TaPdTe5 is a metal (E_g = 0 eV). Another example is CuBaSiTe3, with a band gap of 1.65 eV. RuTe2 possesses a band gap of 0.25 eV. Zn2Te3O8's band gap is about 3.75 eV. YbTe has a 1.8 eV band gap. Another example is Si2Sb2Te5, with a band gap of around 0.62 eV.